Table 9. Band-gap energy of some solids
Material	Eg (eV)
Rb3AuP2Se8	2.22
Sn2P2Se6	1.73
Ni3(PO4)2	4.74
SrNi2P2	0
ZnSnP2 (chalcopyrite)	1.66
CoP3	0.43